| Compound | Bandgap (eV) |
|---|---|
| CaLa2Ti3O10 | 3.4 |
| CaSiN2 (orthorhombic) | 4.16 |
| CaNi2 | 0 |
| Ca3Ir4Sn13 | 0 |
| CaMnGe2O6 | 3.44 |
| CaMg1.42Zn0.58N2 | 2.8 |